Thallium monoiodide (TlI)'s band gap is approximately 2.8 eV. For AgH3C4IN, E_g = 2.92 eV. It takes 1.78 eV to lift an electron across the band gap of Bi4BrI3O4. The accepted value for the band gap of Ba1.8H2.6I is around 3.1 eV.